Consider In₂Se₃ (R3m), which has a band gap of 1.35 eV. The accepted value for the band gap of Ga2.5As1.5Se1.5 is approximately 1.6 eV. The band gap of Cu₂EuGeSe₄ (1.74 eV) is narrower than that of Cs₂HgSe₂ (2.9 eV). It takes 2.31 eV to lift an electron across the band gap of Ba₂YInSe₅. The conduction band of In₄SnSe₄ lies approximately 1.6 eV above its valence band. The band gap of cobalt diselenide is 0 eV, as it is metallic. Germanium(II) selenide is known to have a band gap of 1.16 eV. The band gap of Ga₂Se₃ (sphalerite) is around 1.98 eV. The band gap of thallium monoselenide (TlSe) is 0.74 eV.